| composition | value [degC], measured |
|---|---|
| MnAlGe (P4/nmm, powder): Curie temperature of MnAlGe (ferromagnetic below, paramagnetic above), found to be independent of particle size | 245 |